BiTeCl (E_g = 0.7 eV) is a semiconductor. Cd4P2Cl3's bandgap is 2.21 eV. What is the bandgap of CsPbBr0.9Cl2.1? It is 2.72 eV. What is the bandgap of Cs2BiAgCl6? It is approximately 2.77 eV. BiSCl is a semiconductor with a bandgap of 1.89 eV. CuHgSCl is a semiconductor. Its bandgap is 1.52 eV.